Reported measurements

formula & method & unit cell \\
\hline
C6H21BN3P (Cc, 158 K) & experiment & a = 12.996 Å, b = 11.174 Å, c = 7.679 Å \\
ScSnPt2 (Fm-3m) & experiment & a = 6.514 Å, 17.28 Å³ per atom \\